As measured, NaAl(SiO3)2 (C2/c) is found to have an elastic constant C46 of 13 GPa.